Band gap
- Gd2Sn2O7: 4.9 eV
- GdCrO3: 3.21 eV
- Gd4Ti(SeO)4: 0.38 eV
- Gd4O4Se3: 1.46 eV
- CsHgGdSe3: 2.54 eV
- Gd3Ga5O12: 5.7 eV